Measured properties

LiMnO2 (Pmmn) | measured | unit cell a = 2.81 Å, b = 4.58 Å, c = 5.75 Å, 9.2 Å³ per atom
Zn0.8327Fe0.1673S (P63mc) | measured | unit cell a = 3.83 Å, c = 6.27 Å